Ca5Sb2(NH)2
Gap: 1.88 eV

C6H6
Gap: 8.0 eV

AgH3C4IN
Gap: 2.92 eV

H2O
Gap: 7.4 eV

CH4N2O
Gap: 6.18 eV

C18H10Cl2O2S2
Gap: 2.08 eV